Values from experiment

[measured] AgCl (Fm-3m, drift, 298 K): electron mobility = 49.5 cm²/(V s)
[measured] Bi0.999V0.997W0.003O4 (C2/c, 5e+15 carriers per cm³, Hall, 300 K): electron mobility = 0.2 cm²/(V s)